Ga0.6In1.4Se3 (E_g = 2.09 eV) is a semiconductor.

Rb3AuP2Se8 has a bandgap of 2.22 eV.